CsPbBr0.3Cl2.7
Energy gap: 2.86 eV

Cu2PbGeS4
Energy gap: 1.55 eV

Tl4PbSe3
Energy gap: 0.34 eV

PbSnF4
Energy gap: 3.5 eV